Ag3Co(CN)6 (P-31m, to a monoclinic structure, at 300 K, by high-pressure diffraction) by measurement -> transition pressure 0.19 GPa